Consider Cs2BiAgBr6, which has a gap of about 2.19 eV. Pb3Se2Br2 is known to have a gap of around 1.48 eV. For TlBr, the gap is approximately 2.68 eV. The valence and conduction bands of Rb2TeBr6 are separated by around 2.19 eV.